SnS1.62Se0.38 has a 1.79 eV band gap.

Nb2PdSe5 has no band gap: it is a metal.

How wide is the band gap in ZnCd2Se3? It's about 1.99 eV.

The band gap of HfS1.36Se0.64 is 1.66 eV.